With a band gap of 2.53 eV, gadolinium sulfofluoride is a semiconductor. Consider Gd2MoO6, which has a band gap of around 3.28 eV. AgCd2GaSe4 has a band gap of approximately 1.7 eV. Take the band gap of AgGaGe2Se6 to be 2.15 eV. The valence and conduction bands of In1.2Ga0.8HgSe4 are separated by around 1.79 eV. Gallium monotelluride (GaTe) exhibits a band gap of approximately 1.66 eV. The band gap is 2.26 eV in gallium(III) phosphide (GaP), against 1.53 eV in Zn3Ga2Te6. Ga2.5As1.5Se1.5 is known to have a band gap of 1.6 eV. For LiGaSiS4, the band gap is around 4.11 eV.